Measured properties

[lab-measured] CaGe0.85Si0.15O3 (P-1): unit cell = a = 7.232 Å
[lab-measured] ZrTlF5 (P21/c): unit cell = 15.10 Å³ per atom